SrCr₂As₂ has an energy gap of 0 eV. It is a metal. Cr has no energy gap: it is a metal. Ba₂Cr₄GeSe₁₀'s energy gap is 0.64 eV. For Cr₃Ru, the energy gap is zero.